PrRhC2 (Amm2, give or take 0.2, fitted above 50 K, from a Curie–Weiss fit, on a polycrystal) by measurement -> effective paramagnetic moment 3.7 μB
YbTaO4 (P2/c, fitted from 150 to 300 K, from the magnetic susceptibility, on a powder) by measurement -> effective paramagnetic moment 4.84 μB
GdSi2Pt2 (P4/nmm, fitted above 190 K, from a Curie–Weiss fit, on a single crystal) by measurement -> effective paramagnetic moment 8 μB
EuIrSi3 (I4mm, from the magnetic susceptibility, on a polycrystal) by measurement -> effective paramagnetic moment 7.7 μB
HoInPt (P-62m, from the magnetic susceptibility, on a single crystal) by measurement -> effective paramagnetic moment 10.5 μB
EuAl2Ge2 (P-3m1, along c, from a Curie–Weiss fit, on a single crystal) by measurement -> effective paramagnetic moment 7.99 μB
CeRhAl4Si2 (P4/mmm, along a, with the field along a, from the magnetic susceptibility, on a single crystal) by measurement -> effective paramagnetic moment 2.65 μB
UPt3 (P63/mmc, give or take 0.2, at high temperatures, from the Curie–Weiss constant) by measurement -> effective paramagnetic moment 2.6 μB
TbCo2Ge2 (I4/mmm, from the magnetic susceptibility, on a single crystal) by measurement -> effective paramagnetic moment 9.9 μB
TbCuGe (P63mc) by measurement -> effective paramagnetic moment 9.8 μB
PrSi (Pnma, along a, fitted from 100 to 300 K, from the magnetic susceptibility, on a single crystal) by measurement -> effective paramagnetic moment 3.62 μB
U3Cu3Sn4 (I-43d, fitted above 30 K, from the magnetic susceptibility, on a single crystal) by measurement -> effective paramagnetic moment 3.3 μB